Experimental results

- SrIrO3 (Pnma, down to a low temperature, from the magnetic susceptibility, on a polycrystal): magnetic order (experimental) none
- ErGe2Pt (Immm, with only the Er at the 4i site ordered, at 1.5 K, by neutron diffraction and magnetometry): magnetic order (experimental) antiferromagnetic
- Fe2P (P-62m, at 10 K, by neutron diffraction, on a powder): magnetic order (experimental) ferromagnetic
- Co2CsS2 (I4/mmm): magnetic order (experimental) ferromagnetic
- GdScSi (I4/mmm, from magnetisation measurements): magnetic order (experimental) ferromagnetic
- YMnSi (P4/nmm, at 2 K, by magnetic measurements): magnetic order (experimental) antiferromagnetic
- CoCr2O4 (Fd-3m, in a conical pattern, by neutron scattering, on a single crystal, at low temperature): magnetic order (experimental) ferrimagnetic
- Ag2FeO8RbV2 (P-3, helical, k = (1/3, 1/3, about 0.39), by neutron diffraction, at low temperature): magnetic order (experimental) antiferromagnetic
- ZrCo2Sn (Fm-3m, at 2 K, by SQUID magnetometry, on a polycrystal): magnetic order (experimental) ferromagnetic
- PbCrO3 (Pm-3m, cubic perovskite): magnetic order (experimental) antiferromagnetic
- NdCuSi (P63/mmc, down to 2 K, by magnetisation and heat capacity, on a polycrystal): magnetic order (experimental) antiferromagnetic
- InNi2U2 (P4/mbm, of the U moments, for U): magnetic order (experimental) antiferromagnetic
- La4Ni3O8 (I4/mmm, tetragonal trilayer T'-type reduced Ruddlesden-Popper): magnetic order (experimental) antiferromagnetic
- Cs2ReCl6 (Fm-3m, from the magnetic susceptibility, on a polycrystal, at low temperature): magnetic order (experimental) antiferromagnetic
- NpMn2 (Fd-3m, of the Np moments, by magnetisation and neutron diffraction, at low temperature, for Np): magnetic order (experimental) ferromagnetic
- Er4Ga12Pd (Im-3m, by magnetic measurements, on a single crystal, at low temperature): magnetic order (experimental) antiferromagnetic